The conduction band of Tl2GeTe5 lies 0.17 eV above its valence band. How wide is the band gap in copper cadmium germanium sulfide (Cu2CdGeS4)? It's about 2.05 eV. SrGe3 is a metallic conductor, and has no band gap. The accepted value for the band gap of RbBiGeS4 is approximately 2.23 eV. YNiGe3 is a metallic conductor, and has no band gap. For cobalt orthogermanate, the band gap is 3.16 eV. For Ba3GeS5, the band gap is 3.0 eV. Another example is Ag8GeS6, with a band gap of 1.39 eV. For UPt4Ge12, the band gap is zero. What is the band gap of Cu2HgGeS4? It is 1.6 eV.